NiO has a 3.85 eV gap.

The gap of NbO is 0 eV, as it is metallic.

The accepted value for the gap of Sr2Ti0.6Mn0.4O4 is 1.8 eV.

The conduction band of Ti0.96Cu0.04O2 lies 3.06 eV above its valence band.